Laboratory data

Measurements on Mg2Sn (Fm-3m, Hall, 300 K) yield a hole mobility of 260 cm²/(V s). By experiment, one obtains for LiZnP (F-43m, Hall, 295 K) a hole mobility of 25 cm²/(V s).